Band gap
- MnZnTe2: 2.0 eV
- Bi1.5Sb0.5Te1.7Se1.3: 0.24 eV
- Li2SnTeO6: 4.0 eV
- SrGa2Te4: 0.93 eV